Some typical values of the band-gap energy are 3.9 eV for Ba5Ta4O15, 2.93 eV for Ba2TeO, 3.3 eV for BaBi4Ti4O15, 3.9 eV for ZnBaOS, 2.22 eV for BaGa2GeSe6, 2.38 eV for Ba2SnS5, 4.59 eV for Ba2Cd(BO2)6, 4.2 eV for Ba2ScSbO6, 2.31 eV for Ba8Sn4S15 and 2.36 eV for BaTa2V2O11.